{"formula": "AlNi (Pm-3m): Slope da/dx of the cubic lattice constant of B2 NiAl with the Ti atomic fraction x (of all atoms), for Ti replacing Al rather than Ni, from one measured alloy with 2.5 at.% Ti (Ni-47.5Al-2.5Ti); positive means the lattice expands", "source": "measured", "value [nm per unit atomic fraction of Ti]": 0.0364}